The accepted value for the bandgap of KZrCuS3 is approximately 1.4 eV. CuInS1.2Se0.8 is known to have a bandgap of approximately 1.16 eV. Another example is Na2CuSbS3, with a bandgap of 1.8 eV. CsCu2Br3 possesses a bandgap of approximately 3.89 eV. Another example is Cu3AsS4, with a bandgap of around 1.24 eV. Sr3Sc2Cu2S2O5 (Eg = 3.14 eV) is a wide-gap material. For EuCu2SiS4, Eg = 2.36 eV. What is the bandgap of LaCuGa3? It has none, as it is a metal. For Sr2InO3CuS, Eg = 2.29 eV. For Sr2GaO3CuS, Eg = 2.43 eV.